CaPtAs is metallic, so its band gap is 0 eV. LaCo2AsN has a band gap of 0 eV. It is a metal. AsPd2 is a metal, with no band gap. Lithium zinc arsenide (LiZnAs) is characterized by a band gap of 1.51 eV.